Table 6. Bandgap of some solids
Material	$E_g$ (eV)
Si0.046Ge0.945Sn0.009	0.7
Sr₂GeSe₄	2.0
Cu₆Ge₆O₂₄H₁₂	3.76
Ag₂GeTe₃	0.25